Cu0.665Ga0.635Ge0.36S2 is known to have a band gap of approximately 2.28 eV. YCuOSe (E_g = 2.58 eV) is a semiconductor.